Measured properties

As measured, RbHfAgTe3 (P21/m) is found to have a unit cell of 31.51 Å³ per atom.

SmFeAsO (P4/nmm, powder, tetragonal ZrCuSiAs-type, 300 K) was studied experimentally, and its unit cell equals a = 3.943 Å, c = 8.492 Å.

As measured, Pb0.937Ti0.063O1.063 (P4/nmm) is found to have a unit cell of a = 3.966 Å, c = 4.977 Å.

As measured, Nd0.1Gd0.9AlO3 (Pnma, 295 K) is found to have a unit cell of a = 5.299 Å.

As measured, CuH6CN2O3 (P21/c) is found to have a unit cell of 8.48 Å³ per atom.

As measured, RbTcO4 (I41/a) is found to have a unit cell of a = 5.758 Å, c = 13.54 Å, 18.70 Å³ per atom.

Ge0.543Sn0.405Mn0.052Te (Fm-3m, cubic rock salt, 300 K) was studied experimentally, and its unit cell equals a = 6.097 Å.

Ti4.25Zr0.75Sn3 (P63/mcm) was studied experimentally, and its unit cell equals a = 8.137 Å, c = 5.541 Å.

As measured, LaH3CSO7 (P43, 293 K) is found to have a unit cell of a = 6.999 Å, c = 11.82 Å, 11.14 Å³ per atom.

Nb0.9Ta0.1S2 (P63/mmc) was studied experimentally, and its unit cell equals a = 3.322 Å, c = 11.96 Å.

As measured, SrSm2Se4 (I-43d) is found to have a unit cell of a = 8.931 Å.

H4C6N2O (P21/c, 295 K) was studied experimentally, and its unit cell equals 10.66 Å³ per atom.

As measured, H8C4SeS2N6O5 (Pc, 120 K) is found to have a unit cell of 11.40 Å³ per atom.

LaOF (R-3m) was studied experimentally, and its unit cell equals a = 4.051 Å, c = 20.212 Å, 15.96 Å³ per atom.

Fe2CuS3 (Pnma) was studied experimentally, and its unit cell equals a = 6.22 Å, b = 11.1 Å, c = 6.46 Å, 18.58 Å³ per atom.

As measured, BaHo2CoO5 (Pnma) is found to have a unit cell of a = 12.267 Å, b = 5.714 Å, c = 7.064 Å.